Ti6Sn5 is metallic, so its energy gap is 0 eV.

What is the energy gap of CsSnCl1.5Br1.5? It is approximately 2.26 eV.

What is the energy gap of UCu2Sn? It has none, as it is a metal.

For K2ZnSn2Se6, the energy gap is 1.71 eV.